Reported measurements

Task: give the experimental result for FeSb2 (Pnnm, powder, marcasite, 20 K).
Answer: unit cell a = 5.821 Å, b = 6.51 Å, c = 3.167 Å

Q: What unit cell has been measured for AgReO4 (I41/a, powder)?
A: a = 5.366 Å, c = 11.845 Å.